| formula | value [% per at.% Nb], lab-measured |
|---|---|
| TiSi2 (P6222): Relative increase of the unit-cell volume of hexagonal C40 (Ti,Nb)Si2 for each at.% of Nb replacing Ti on the metal site (positive means expansion); slope within the C40 solid solution, which at 1000 degC runs from about 21-24% Nb to NbSi2 | 0.034 |
| NbSi2 (P6422): Relative increase of the unit cell volume of hexagonal C40 (Ti,Nb)Si2 solid solution per at.% of Nb added in place of Ti (positive means expansion with Nb, so replacing Nb by Ti shrinks the cell) | 0.034 |